CePd2Al3 is metallic, so its forbidden gap is 0 eV.

For uranium trialuminide, the forbidden gap is zero.

How wide is the forbidden gap in calcium thioaluminate? It's approximately 4.63 eV.

For triiron aluminide (Fe3Al), the forbidden gap is zero.

CePd5Al2 has no forbidden gap: it is a metal.

Take the forbidden gap of silver aluminium diselenide to be 2.55 eV.

Strontium monoaluminate (SrAl2O4) has a forbidden gap of 6.5 eV.

Al2CdSe4 has a forbidden gap of 2.95 eV.

Another example is strontium hexaluminate, with a forbidden gap of about 7.6 eV.

Consider FeGa2.466Al0.534, which has a forbidden gap of 0.35 eV.